AuIn₅Te₈ is characterized by a band gap of around 0.77 eV. What is the band gap of Ba₂InSbSe₅? It is 1.92 eV. The conduction band of NaInS0.5Se1.5 lies approximately 2.48 eV above its valence band. In₃As₂P possesses a band gap of 0.7 eV. InAs0.66P0.34 exhibits a band gap of 0.7 eV. The valence and conduction bands of InAs0.81P0.19 are separated by 0.56 eV. Ba₅In₄Bi₅ is a metal (Eg = 0 eV). Rb₂InP₂S₇ has a band gap of 3.23 eV. CaIn₂S₄'s band gap is 1.98 eV. For LiGa0.55In0.45Te2, the band gap is around 1.84 eV.